Measured properties

## Ge2MgTb2 (P4/mbm)
Experimental results
magnetic order: antiferromagnetic

## TbTe3 (Cmcm, with an incommensurate modulation, at 2 K, by neutron diffraction, on a single crystal)
Experimental results
magnetic order: antiferromagnetic

## NdBi (Fm-3m, of type I, with a propagation vector along [001], at low temperature)
Experimental results
magnetic order: antiferromagnetic

## EuRhSi3 (I4mm, of the Eu moments, at 2 K, from the magnetisation, on a single crystal, for Eu)
Experimental results
magnetic order: antiferromagnetic

## FeVO4 (Cmcm, of the Fe moments, by magnetic measurements, for Fe)
Experimental results
magnetic order: antiferromagnetic

## VS2 (P-3m1, down to 5 K, by magnetic susceptibility, on a powder)
Experimental results
magnetic order: none

## La0.67Ca0.33MnO3 (Pnma, orthorhombic distorted perovskite)
Experimental results
magnetic order: ferromagnetic

## YCrO4 (I41/a, at low temperature)
Experimental results
magnetic order: antiferromagnetic